Band gap
- Cu3NaSn2O6: 2.2 eV
- Sn1.03Te: 0.21 eV
- CsSn0.28Ge0.72Br3: 2.3 eV
- ErPd2Sn: 0 eV
- CdSnO3: 3.0 eV
- BaSn2S5: 2.35 eV